For K2TeI6, Eg = 1.38 eV.

K2SiF6 has a 9.6 eV gap.

Consider K3Ta3B2O12, which has a gap of 4.0 eV.

Take the gap of KI to be 6.2 eV.